Laboratory data

compound, source, value [%]
"Ba(AsRu)2 (I4/mmm, polycrystal): Approximate amount by which the cell volume of nominal BaFeRuAs2 (half of the Ru replaced by Fe) exceeds that of the Fe end member BaFe2As2; positive means the Ru-containing cell is larger", lab-measured, 1.18
"GeTe (R3m, powder, 600 K): Contraction of the cell volume when rhombohedral (R3m) GeTe turns into the cubic rocksalt phase on heating through 600 K at ambient pressure (positive means the cubic phase is smaller)", lab-measured, 0.6
CaS (Fm-3m): Relative drop in volume when CaS transforms from rock salt (B1) to the CsCl structure (B2) at 40 GPa (positive means B2 is denser), lab-measured, 10.2
GaCuSe2 (I-42d): Relative volume reduction of CuGaSe2 at its pressure-induced transition from chalcopyrite (I-42d) to rocksalt (Fm-3m) near 13 GPa (positive: the volume shrinks), lab-measured, 13
"V (Im-3m, (100) face): Change in the spacing between the second and third atomic layers at the clean V(100) surface, in % of the bulk interlayer spacing (positive is an expansion)", lab-measured, 0.99
"Ru (P63/mmc, surface, (100) face, hcp, 430 K): d23 expansion relative to bulk spacing, clean short termination", lab-measured, 2.5
"Zr (P63/mmc, (0001) face): Change of the first interlayer spacing at the clean Zr(0001) surface, in % of the bulk spacing (negative is a contraction; given as about 1.6%)", lab-measured, -1.6
"SiB3 (Imma, 100 K): Change in the B4-B4 bond between neighbouring B12 icosahedra (1.7169 to 1.7197 Å) when Ge replaces 19.4% of the Si atoms (not B) in β-SiB3; positive is longer", lab-measured, 0.16
"ZnTe (F-43m, powder): Volume collapse when zinc-blende ZnTe turns into the cinnabar (P3121) phase near 9.6 GPa: the volume per formula unit falls by 8.81% (positive means cinnabar is smaller)", lab-measured, 8.81
"SrTiO3 (Pm-3m, film): Out-of-plane lattice elongation (positive = longer) relative to unstressed pure SrTiO3, for an epitaxial film on LaAlO3 with up to 10% of O replaced by N; includes the response to in-plane compression by the substrate", lab-measured, 1
"CaMn4(CuO4)3 (Im-3, powder): Share of the Fe3+ dopant that sits on the octahedral Mn site when one Mn in four of CaCu3Mn4O12 is nominally replaced by Fe (CaCu3Mn3FeO12); the other 11% sits on the square-planar Cu site", lab-measured, 89
"Cu (Fm-3m): Change of the first-to-second interlayer spacing at the Cu(100) surface, relative to the bulk spacing (negative is a contraction)", lab-measured, -1.1
BaSe (Fm-3m): Volume decrease of BaSe at its pressure-induced NaCl (B1) to CsCl (B2) transition at 60 kbar (positive means the CsCl phase is smaller), lab-measured, 13.9
"TiAl (P4/mmm, polycrystal): Share of the Cr atoms that sit on Ti sites (the other 69% sit on Al sites) in gamma-TiAl holding 2.66 at.% Cr, 49.6 at.% Ti and 47.8 at.% Al, annealed at 1473 K; uncertainty 1.1 percentage points", lab-measured, 30.995
"Nb3Pt (Pm-3n, powder): Increase of the cubic lattice constant of Nb3Pt after fast-neutron irradiation (5.8e18 n/cm2) that raises the Nb/Pt antisite pairs from 0.036 to 0.094 per formula unit (long-range order 0.96 to 0.87). Positive is expansion; other irradiation defects may contribute to it", lab-measured, 0.06
"FeSe (P63/mmc, powder, 16 K): Volume decrease when PbO-type FeSe (P4/nmm, slightly distorted to Cmma at low temperature) transforms to hexagonal NiAs-type (P63/mmc) FeSe at 9.0 GPa and 16 K; approximate, positive means the hexagonal phase is smaller", lab-measured, 14.6
"Fe (Im-3m, powder): Expansion of the average lattice volume of bcc Fe when 65 at.% of the Fe is replaced by Zn (approximate; positive means larger than pure Fe); the expansion grows linearly with Zn content up to that amount", lab-measured, 13.4
"Zr(Fe2Si)2 (P42/mnm, polycrystal): Relative increase of the lattice constant a when 46% of the Si is replaced by Ge (x = 0.46 by EDX), against unsubstituted ZrFe4Si2; positive is expansion", lab-measured, 0.6
"Nb3Sn (Pm-3n, polycrystal): Share of Ta dopant atoms that sit on the Sn site, the rest being on the Nb site, in Nb3Sn with 2.37 at.% Ta formed at 640 °C", lab-measured, 30
"CsPbF3 (Pm-3m, powder, 187 K): Size of the relative volume jump (magnitude only, sign not stated) when cubic Pm-3m CsPbF3 changes to rhombohedral R3c at 187 K (the observed low-temperature phase is R3c, not Amm2 or I4/mcm)", lab-measured, 0.113
"FeGe (P213): Approximate fall in the helimagnetic ordering temperature of cubic FeGe when 20% of the Fe is replaced by Mn, relative to pure FeGe (positive means lower)", lab-measured, 10